Bi₂FeCrO₆
Band-gap energy: 1.5 eV

Cs3Bi1.2Sb0.8Br9
Band-gap energy: 2.47 eV

BaZr0.999Bi0.001O3
Band-gap energy: 4.9 eV

AgBiI₄
Band-gap energy: 1.72 eV